AlCo (Pm-3m): Approximate critical fraction x of Al atoms replaced by Cr for the onset of ferromagnetism in B2 CoAl1-xCrx; beyond it the magnetization and Curie temperature rise with increasing x | lab-measured | value 0.04 Cr atoms per formula unit (x in CoAl1-xCrx)